| formula | unit cell, experimental |
|---|---|
| Mo3Sb7 (Im-3m, powder, cubic Ir3Ge7-type) | a = 9.551 Å |
| U2Cr2N2O17 (P21/c, 296 K) | 17.92 Å³ per atom |
| EuClF (P4/nmm) | a = 4.118 Å, c = 6.972 Å |
| K3Ta3(BO6)2 (P-62m, 295 K) | a = 8.782 Å, c = 3.899 Å |